Another example is Si3N4, with a band gap of 5.05 eV. CaGaSi is a metal (E_g = 0 eV). Cu2ZnSn0.8Si0.2Se4 is known to have a band gap of 1.3 eV. How wide is the band gap in ReSi2? It's about 0.13 eV.